Li4CdSn2S7's bandgap is 2.59 eV.

LiIn2CuSe4 is characterized by a bandgap of 1.5 eV.